Table 9. Band gap of some solids
Material	Eg (eV)
Ba5In4Te4S7	2.13
Cu2BaSnSe2S2	1.63
Ba5Ta4O15	3.9
BaHg	0
Ba4SiSb2Se11	1.43
BaSe	3.7
Ba3Lu4O9	5.64
BaPrCuS3	2.1
BaNb2O6	3.77
BaYSi4N7	4.9